## Ni(HO)2 (P-3m1, powder): Slope with pressure, dω/dP, of the Raman-active A1g symmetric O–H stretching mode of β-Ni(OH)2, from a linear fit to diamond-anvil-cell data (compression on all sides, not biaxial strain); negative means the mode softens under compression; uncertainty ±2.44
Measured results
value: -6.29 cm-1/GPa

## BaMoO4 (I41/a, powder): Pressure slope dω/dP of the Bg (ν4) MoO4 bending Raman mode at 343 cm-1 in scheelite BaMoO4, under hydrostatic pressure up to about 5.8 GPa (positive: stiffens on compression)
Measured results
value: 3.05 cm-1/GPa

## LaAgSb2 (P4/nmm): Pressure coefficient of the frequency of the B1g(2) Raman mode (the higher of the two B1g modes) at 300 K (positive means it hardens under compression)
Measured results
value: 1.9149 cm-1/GPa

## Sb2S3 (Pnma, powder, 295 K): Linear coefficient, at zero pressure, of the 37.5 cm-1 Raman mode's frequency (tentatively B2g) under hydrostatic pressure (not uniaxial stress); positive means stiffening on compression
Measured results
value: 1.92 cm-1/GPa

## CdAl2S4 (I-4): Linear pressure coefficient dω/dP at zero pressure (quadratic fit) of the E(LO) Raman mode at 266 cm-1; positive means it stiffens under hydrostatic compression
Measured results
value: 5.86 cm-1/GPa

## InN (P63mc, film, 295 K): Slope of the E1(LO) phonon frequency (601.4 cm-1 at zero pressure) with hydrostatic pressure, linear fit below 8 GPa (positive: stiffens on compression)
Measured results
value: 5.09 cm-1/GPa

## CdAl2S4 (I-4, 295 K): Linear pressure coefficient dω/dP at zero pressure (quadratic fit) of the E(TO) Raman mode at 256.6 cm-1; positive means it stiffens under hydrostatic compression
Measured results
value: 6.08 cm-1/GPa

## TiO2 (P42/mnm, doped, rutile, 10 K): O-D stretch of interstitial D+, uniaxial stress tensor component parallel to the O-D bond
Measured results
value: -42 cm-1/GPa